Band gap
- RuS1.95: 1.36 eV
- Ce4Si3S12: 2.38 eV
- WS2: 1.35 eV
- Ag3SI (β): 1.11 eV
- RuS2: 1.3 eV
- RuS1.92: 1.29 eV
- HfS1.66Se0.34: 1.73 eV
- Ti0.2Ta0.8S2: 0 eV
- ZnLu2S4: 3.7 eV
- Al2S3: 4.1 eV